ZnPS3 is a wide-gap material. Its gap is 3.4 eV.

With a gap of around 2.2 eV, ZnGa2Se4 is a semiconductor.

The gap of Cu0.7Zn0.3 is 0 eV, as it is metallic.

Sr2ZnO2Cl2's gap is about 3.66 eV.

It takes approximately 2.26 eV to lift an electron across the gap of ZnTe.

Cu2ZnSnS0.92Se3.08 is a semiconductor with a gap of 1.19 eV.